The forbidden gap of Cu₉Al₄ is 0 eV, as it is metallic. Cu₃Au has no forbidden gap: it is a metal. CuTeCl is known to have a forbidden gap of approximately 1.4 eV. The accepted value for the forbidden gap of CsCuCe₂S₆ is 2.0 eV. For Cu0.68Ag0.3InTe2, $E_g$ = 0.9 eV. Take the forbidden gap of Cu₃YS₃ to be about 1.78 eV. The accepted value for the forbidden gap of Na₃CuSnSe₄ is 2.07 eV. The accepted value for the forbidden gap of Cu₆Ge₆O₂₄H₁₂ is about 3.76 eV. Sr₂GaO₃CuSe's forbidden gap is 1.86 eV. The forbidden gap of Cu is 0 eV, as it is metallic.